EuGa₂Te₄
Band gap: 1.1 eV

La₂Te₃
Band gap: 1.4 eV